Bi0.5Na0.5TiO3
Band gap: 3.3 eV

ferric oxychloride
Band gap: 1.9 eV

barium tetratitanate (BaTi4O9)
Band gap: 3.7 eV

Ba2TeO
Band gap: 2.93 eV

lead magnoniobate
Band gap: 3.41 eV

TbMn2O5
Band gap: 1.4 eV

H4Pb3C4Br4O4
Band gap: 3.71 eV

Cd0.5Ca0.5O
Band gap: 2.83 eV

Lu0.5Nd0.5VO4
Band gap: 3.65 eV

distrontium titanate (Sr2TiO4)
Band gap: 3.52 eV